YH3 is characterized by a band gap of 2.45 eV.

Consider C22H14 (P-1), which has a band gap of 1.78 eV.

LaH2 is a metal, with no band gap.

It takes 7.4 eV to lift an electron across the band gap of H2O.